Measured properties

formula	highest zone-centre phonon (lab-measured) [cm⁻¹]
Co0.95Zn0.05Fe2O4 (Fd-3m)	686
BaTi2O5 (C2, nanostructure)	881
CsGeBr3 (R3m, nanostructure)	163
GaS (R3m, 3-layer polytype, nanostructure)	358.7
BiTeI (P3m1, trigonal layered ambient-pressure phase)	150
ZnCO3 (R-3c, powder)	1408
AgBr (Fm-3m, 290 K)	79
Mg0.94Fe0.06O (Fm-3m, rocksalt solid solution, 6 K)	396.7
TiO2 (C2/m, nanostructure)	857
Pr2O3 (P-3m1)	413
P (Cmce, few layer, 2 layers, black phosphorus bilayer)	469
FeGa3 (P42/mnm, at 300 K, by infrared reflectance, on a single crystal)	332
GaAs0.52P0.48 (F-43m, 300 K)	349
ZnTe (F-43m)	176.8
K2NaSc0.99Cr0.01F6 (Fm-3m, 295 K)	525
MgSiO3 (R-3, powder, 293 K)	802
SrC2 (I4/mmm, powder)	1847
ZrO2 (P42/nmc, powder, tetragonal)	648
NiWO4 (P2/c, powder)	887
YVO4 (I41/a)	828
BN (F-43m)	1054
KRb2InF6 (Fm-3m)	507
KZnF3 (Pm-3m, at room temperature, by infrared reflectivity, on a single crystal)	408
LaTiO3 (Pnma, 300 K)	655